Measured properties

composition & method & value [Å/kbar] \\
\hline
ZrSiO4 (I41/amd): Slope of the Si-O bond length with hydrostatic pressure, linear fit over 0-48 kbar at room temperature (negative: the bond shortens from 1.622 Å; uncertainty 0.00006 Å/kbar) & experiment & -0.00024 \\
ZrSiO4 (I41/amd): Slope of the lattice constant c with hydrostatic pressure, dc/dP, linear fit over 0-48 kbar at room temperature (negative: c shrinks from 5.980 Å) & experiment & -0.00057 \\